Mg2YVO6 ($E_g$ = 2.9 eV) is a semiconductor.

Take the bandgap of LuI3 to be 4.2 eV.

LuRh5 is a metal ($E_g$ = 0 eV).

What is the bandgap of LuB12? It has none, as it is a metal.